Consider Bi2InNbO7, which has a bandgap of about 2.7 eV. The conduction band of TlInGe2Se6 lies around 2.38 eV above its valence band. The bandgap of Ga0.917In0.083As0.079Sb0.921 (0.62 eV) is narrower than that of InGaS3 (2.73 eV).